The bandgap is 3.8 eV for PbTa4O11, 2.4 eV for calcium tantalum oxynitride (CaTaO2N), 0 eV for VTa3S6 and 0 eV for TaV2.